For Mg(ScS2)2, the band gap is around 3.0 eV.

$E_g$(dicalcium magnesium disilicate (Ca2MgSi2O7)) = 7.0 eV.

With a band gap of 4.09 eV, MgSn(OH)6 is a wide-gap material.

Take the band gap of calcium magnesium nitride to be 3.2 eV.

Li0.02Mg0.99Zr0.99N2 is a semiconductor. Its band gap is around 2.0 eV.

The band gap of TlMg is 0 eV, as it is metallic.